Experimental results

composition, source, unit cell
K2CuH4Cl4O2 (P42/mnm), experimental, "a = 7.477 Å, c = 7.935 Å, 17.06 Å³ per atom"
"TbFeSb3 (Pbcm, 298 K)", experimental, "a = 12.392 Å, b = 6.122 Å, c = 12.023 Å, 22.80 Å³ per atom"
"K2Ni2TeO6 (P63/mcm, powder)", experimental, "a = 5.258 Å, c = 12.417 Å"
"CaMn2O4 (Pbcm, 20 K)", experimental, "a = 3.147 Å, b = 9.953 Å, c = 9.672 Å, 10.82 Å³ per atom"